Measured properties

| composition | unit cell, experimental |
|---|---|
| ScNiSn (Pnma) | b = 4.356 Å |
| Li2HfTeO6 (R-3) | a = 5.153 Å, c = 13.753 Å |